For TbTaO4, E_g = 4.0 eV.

Tl3TaS4 exhibits an energy gap of 2.6 eV.